Some typical values of the band-gap energy are 3.3 eV for Sr0.95Ti0.995Cu0.005O3, 2.06 eV for strontium iron niobate (Sr2FeNbO6), 0.62 eV for trivanadium pentoxide (V3O5) and 1.2 eV for disilver oxide.